$E_g$(CrSi2) = 0.35 eV. RhSi3Th is a metal, with no band gap. Consider Ag6HgSiSe6, which has a band gap of 1.0 eV. MgSiAs2 has a 1.83 eV band gap.